Measurements on MnSbPt (F-43m, film, 33 nm, 2 K) yield a saturation moment per atom of 1.333 μB. Measurements on Mn2Sb (P4/nmm, polycrystal) yield a saturation moment per atom of 0.553 μB.